How wide is the band gap in Sr2Cu(ClO)2? It's 2.0 eV.

Ba2MnO2Ag1.86Se2 is known to have a band gap of 1.18 eV.

The accepted value for the band gap of B2O3 is approximately 9.0 eV.

Cu6Si6O18 is a wide-gap material. Its band gap is about 3.52 eV.

With a band gap of 1.45 eV, ThTeO is a semiconductor.

What is the band gap of LaNiO3? It has none, as it is a metal.

How wide is the band gap in NH4Be2BO3F2? It's about 8.12 eV.

MnCr2O4 is characterized by a band gap of 2.5 eV.

Ni(HO)2 has a 3.5 eV band gap.

Bi0.5Na0.5TiO3 is a wide-gap material with a band gap of 3.3 eV.